MgSiAs2
Band gap: 1.83 eV

Na4MgGe2Se6
Band gap: 2.53 eV